Another example is CsTl0.84Cl3, with a gap of 2.5 eV. LaTl3 is metallic, so its gap is 0 eV. For thallium indium ditelluride (TlInTe2), the gap is around 0.86 eV. AuTl2 is a metal ($E_g$ = 0 eV). The conduction band of TlSn2I5 lies around 2.14 eV above its valence band. What is the gap of thallium bismuth disulfide (TlBiS2)? It is 0.4 eV. The gap of TlHgCl3 is 2.74 eV. For dithallium sulfide (Tl2S), $E_g$ = 1.2 eV. The gap of CdTl2Se4 is about 0.84 eV. Take the gap of Tl2Mn2O7 to be 1.6 eV.